- YPO4 (I41/amd, 298.15 K): standard entropy (experimental) 94 J/(mol K)
- V2O5 (Pmmn, 298.15 K): standard entropy (experimental) 131 J/(mol K)
- RbI (Fm-3m, 298.15 K): standard entropy (experimental) 118 J/(mol K)
- KClO4 (Pnma, 298.15 K): standard entropy (experimental) 151 J/(mol K)
- UO2 (Fm-3m, 298 K): standard entropy (experimental) 77 J/(mol K)
- YTaO4 (P2/c, powder, M' monoclinic, 298 K): standard entropy (experimental) 116 J/(mol K)